EuIr4In2Ge4 is characterized by a band gap of around 0.26 eV. Ir is metallic, so its band gap is 0 eV.